BaRh2 is a metal, with no band gap.

$E_g$(BaMn2Sb2) = 0.41 eV.